With a bandgap of 0.52 eV, CuAuSe₄ is a semiconductor.

The valence and conduction bands of Li₂HgSnSe₄ are separated by about 1.93 eV.

SnSe exhibits a bandgap of around 0.9 eV.

The conduction band of CeSbSe₂O lies 0.6 eV above its valence band.

The valence and conduction bands of Li₂HgGeSe₄ are separated by 2.27 eV.

RhSe₂ is a semiconductor with a bandgap of 0.6 eV.

The bandgap in BaSe amounts to 3.7 eV.

HgIn₂Se₄ has a bandgap of 1.45 eV.

For AgBiSe₂, E_g = 0.6 eV.

The bandgap of SiSe₂ is 2.4 eV.